{"formula": "Sr3CuIrO6 (C2/c)", "source": "measured", "unit cell": "13.7 Å³ per atom"}